Values from experiment

formula & method & unit cell \\
\hline
RbSbF6 (R-3) & experiment & c = 7.861 Å \\
Ti0.61Mg0.39N (Fm-3m, film) & experiment & a = 4.25 Å \\
Hf0.2Zr0.8C0.87 (Fm-3m) & experiment & a = 4.689 Å \\
CsPb2Cl5 (I4/mcm, powder) & experiment & a = 8.13 Å, c = 14.767 Å \\